| Compound | Bandgap (eV) |
|---|---|
| Li2MnSn3S8 | 1.28 |
| BaSn5 | 0 |
| Pd2SnU2 | 0 |
| CuAgZnSnS4 | 1.4 |
| Li2CoSnS4 | 2.42 |
| Ga4SnS7 | 3.1 |